The accepted value for the band gap of BiSeBr is about 1.5 eV. LaBr3 is known to have a band gap of about 5.3 eV.